E_g(BiFeWO6) = 2.35 eV.

Al2SiO5 exhibits a forbidden gap of 9.4 eV.

Cu2V2O7 exhibits a forbidden gap of 2.2 eV.

BiO2 has a 2.0 eV forbidden gap.

Ho2O3 has a forbidden gap of 5.3 eV.

The forbidden gap in TbCrO3 amounts to about 3.27 eV.

What is the forbidden gap of LaZrO2N? It is 2.8 eV.

CeClO (E_g = 3.05 eV) is a wide-gap material.

BiOIO3 is known to have a forbidden gap of approximately 3.2 eV.

NdInO3's forbidden gap is 4.13 eV.